Rhodium diphosphide (RhP₂) has a 1.0 eV energy gap. Mo₄P₃ is a metal, with no energy gap. With an energy gap of around 0.3 eV, CeOs₄P₁₂ is a narrow-gap material. In3As1.989P1.011 is a semiconductor with an energy gap of 0.7 eV. Ruthenium tetraphosphide is a narrow-gap material whose energy gap is 0.38 eV. CeZn₃P₃ exhibits an energy gap of about 0.37 eV. Molybdenum monophosphide has an energy gap of 0 eV. It is a metal. Another example is RbPAuSe₃, with an energy gap of about 1.95 eV. The energy gap of yttrium(III) phosphate (YPO₄) is 8.1 eV. Monobasic potassium phosphate (Eg = 7.0 eV) is an insulator.